With a band gap of approximately 1.7 eV, barium orthoplumbate (Ba2PbO4) is a semiconductor.

Pb0.83Sn0.17Se is characterized by a band gap of 0.11 eV.

How wide is the band gap in Pb0.94Ge0.06Se? It's 0.28 eV.

LaPb3 is a metal, with no band gap.